The band gap of Cs2O (2.0 eV) is narrower than that of AgNbO3 (2.8 eV). Take the band gap of DyNbO4 to be about 4.93 eV. With a band gap of 2.0 eV, BiO2 is a semiconductor. The band gap is 3.8 eV in Lu3NbO7, against 3.09 eV in Ba2V2O7. The band gap of SnWO4 (α) is approximately 1.7 eV. ScV0.1P0.9O4's band gap is 4.24 eV. What is the band gap of Ba2ZrTiO6? It is around 3.3 eV. The band gap of Y2O2S is approximately 4.7 eV.